For VBe12, the bandgap is zero. For UBe13, the bandgap is zero. The bandgap of Nb2Be17 is 0 eV, as it is metallic. KBe2BO3F2 is an insulator whose bandgap is 8.43 eV. What is the bandgap of TaBe12? It has none, as it is a metal. What is the bandgap of Be? It has none, as it is a metal.